## In7Pt3 (Im-3m, polycrystal, 312 K): Fundamental nuclear quadrupole interaction frequency (magnitude; a measure of the local electric field gradient, which is axially symmetric) at a trace 111Cd atom (spin 5/2 level) replacing In on the 16f site of In7Pt3, the site with 4 atoms per formula unit, at 39 °C
Experimental results
value: 87.3 Mrad/s